composition & method & optical gap [eV] \\
\hline
Ba3GeO (Pnma, at an unstated temperature, by diffuse reflectance, on a polycrystal) & experiment & 0.58 \\
KLuS2 (R-3m, at room temperature, by photoluminescence excitation, on Eu-doped single-crystalline platelets) & experiment & 4.03 \\
CaSnO3 (Pnma, at an unstated temperature) & experiment & 4.44 \\
Sn0.96In0.04Te (Fm-3m, rocksalt, FTIR transmission, 300 K) & experiment & 0.93 \\